Measured properties

GaSe (P63mc): Depth below the conduction-band bottom (positive = into the gap) of a donor level seen in Cd-doped p-type GaSe, the initial state of the 1.62 eV donor-acceptor emission (77 K) that appears on Cd doping; the donor's identity and the Cd amount are not stated | experimental | value 0.37 eV
Ga2O3 (R-3c, film): Band-gap bowing parameter b of corundum (AlxGa1-x)2O3 over x = 0 to 1, with Eg = (1-x)Eg(Ga2O3) + x Eg(Al2O3) - b x(1-x); positive means the gap lies below the straight line from 5.41 to 8.81 eV | experimental | value 2.16 eV
WO3 (P21/c, film): Optical band gap of hexagonal WO3 (P6/mmm type, JCPDS 75-2187), against 2.72 eV for room-temperature monoclinic WO3 made by the same route | experimental | value 2.88 eV
GaP (F-43m): Position of the Cr3+/Cr4+ donor level (0/+) of dilute substitutional Cr on the Ga site in GaP, uncertain by 0.1 eV; positive means above the valence-band maximum | experimental | value 0.5 eV
In3S4 (Fd-3m, film, 60 nm): Onset photon energy of the sub-gap absorption due to V levels in spinel In2S3 (In-deficient In3S4; host gap about 2.1 eV) with 3.0 at.% V of all atoms, from the absolute difference against a Nb-doped reference film; which band edge takes part is not established | experimental | value 1.54 eV
GaP (F-43m): Depth of the Cr3+/Cr4+ donor level (0/+) of dilute substitutional Cr on the Ga site in GaP, as the thermal activation energy for hole emission; positive means above the valence-band maximum | experimental | value 0.48 eV
CdTe (F-43m): Valence-band shear deformation potential b for tetragonal strain along [001], from uniaxial stress data: the light- and heavy-hole gaps split by 2|b(e_zz - e_xx)|, tensile strain positive; negative b means compression along [001] makes the light-hole gap the lower one; Thomas's data as rescaled with a later pressure coefficient; uncertainty 0.4 eV | experimental | value -1.4 eV
GaN (P63mc, film, 18 K): Peak energy of the broad emission band (430 nm) from excitons bound to isoelectronic phosphorus on the N site in P-implanted, annealed GaN. It lies below the 357 nm donor-bound exciton line of the unimplanted film and is an impurity emission, not the band gap | experimental | value 2.88 eV
KBr (Fm-3m): Photon energy of the Tl+ A band (the lowest Tl+ transition, inside the host gap) in Tl-doped KBr single crystals, from the maximum of the excitation spectrum of the Tl+ luminescence; Tl amount not stated | experimental | value 4.7 eV
CdTe (F-43m, film, 5 K): Band gap at 5 K (high-energy edge of the photoluminescence) of a (001) CdTe/ZnTe superlattice with 56 Å CdTe and 50 Å ZnTe layers, about 17 Cd planes and 16 Zn planes per period | experimental | value 1.67 eV
CdGeAs2 (I-42d): Height above the valence-band top of the acceptor (p-type) level that Cr doping introduces into the band gap of CdGeAs2 (approximate; the site Cr occupies is not stated) | experimental | value 0.16 eV
GaSe (P-6m2): Height above the valence band maximum of the deeper hole trap tentatively assigned to the gallium vacancy's second charge state (supposed -1/-2 level), from the DLTS activation energy in electron-irradiated p-type GaSe | experimental | value 0.66 eV